The conduction band of lithium indium ditelluride (LiInTe₂) lies 1.5 eV above its valence band.

It takes approximately 4.18 eV to lift an electron across the bandgap of LiNb0.25Ta0.75O3.

Li₃InP₂ exhibits a bandgap of 1.99 eV.

LiVCuO₄'s bandgap is around 2.15 eV.